| compound | value [× 10⁻¹¹ per Pa], experimental |
|---|---|
| Si (Fd-3m, 295 K): piezoresistance coefficient π12 (relative change of the resistivity along [100] per unit of tensile stress along [010]; positive means that it rises) of lightly doped n-type silicon, at room temperature | 53.4 |